BiCuSO
Bandgap: 1.07 eV

CuY₃GeS₇
Bandgap: 2.12 eV

CeCu₃Al₂
Bandgap: 0 eV

CuN₃
Bandgap: 4.17 eV

Cu0.55Ag0.4InTe2
Bandgap: 0.89 eV

ScCuCa0.01O2
Bandgap: 3.91 eV